NbCu3Se4 is a semiconductor. Its bandgap is approximately 2.14 eV. What is the bandgap of Dy4O4Se3? It is approximately 1.32 eV. Consider CuInSnSe4, which has a bandgap of 0.71 eV. The conduction band of Na4MgSi2Se6 lies around 2.85 eV above its valence band.